Consider CsCuPSe3, which has a band gap of approximately 2.44 eV. Another example is Cs2MnP2Se6, with a band gap of 2.19 eV. For AgGaSnSe4, the band gap is around 1.7 eV. TaSe2 has a band gap of 0 eV. It is a metal.